FeGe₂ has a bandgap of 0 eV. It is a metal.

BaHgGeSe₄ is known to have a bandgap of about 2.49 eV.